| formula | linear thermal expansion coefficient [10⁻⁶/K], measured |
|---|---|
| LiAl(SiO3)2 (C2/c, along a, 297 to 1033 K) | 3.8 |
| FeWO4 (P2/c, powder, 298 K) | 8.77 |
| Fe2N0.636C0.204 (P-31m, in the basal plane, 295 to 573 K) | 12.3 |
| Te (P3121, along c, 293 K) | -2.28 |